Table 7. Energy gap of some solids
Material	$E_g$ (eV)
CsSn2Br5	3.3
SrSn4	0
In4SnSe4	1.6
CsBa2SnS4Cl	2.6
SnB2O3F2	5.1
SnS1.88Se0.12	2.01